Consider Hf3Co(CuS4)2, which has a band gap of 0.22 eV. Copper gallium telluride (CuGaTe2) is a semiconductor whose band gap is around 1.23 eV. The band gap in KZrCuS3 amounts to about 1.4 eV. What is the band gap of Cu4SnS4? It is around 0.92 eV.